Pb4(BO3)2SO4 exhibits a bandgap of around 3.65 eV. Sb2S3 and BaCeCuS3 have bandgaps of 1.7 and 1.8 eV, respectively. Cu2Tl2SnS4 is a semiconductor whose bandgap is approximately 1.4 eV. The conduction band of Cu3PS3Se lies about 2.06 eV above its valence band. The bandgap of ZnIn2S4 (hexagonal) is 2.29 eV.